The valence and conduction bands of bismuth pyrotitanate (Bi₂Ti₂O₇) are separated by 3.0 eV. The conduction band of lanthanum oxide bromide (LaOBr) lies 5.35 eV above its valence band. For Y₄AlSiNO₈, the band gap is 4.56 eV. With a band gap of 3.67 eV, La₄Ge₃S₆O₆ is a wide-gap material. YCuOSe and La₃TaO₇ have band gaps of 2.58 and 4.6 eV, respectively.